The energy gap of Se0.5Te0.5 is about 0.75 eV.

For CuTe₂, the energy gap is zero.

Nb₃Te₄ is a metal (E_g = 0 eV).

Pd1.25Te2 is a metallic conductor, and has no energy gap.

The valence and conduction bands of Te₃Cl₂ are separated by 1.52 eV.

What is the energy gap of Ga₂Te₃? It is 1.1 eV.